The band gap of iron diarsenide is 0.2 eV.

Consider FeGa2.634Al0.366, which has a band gap of around 0.4 eV.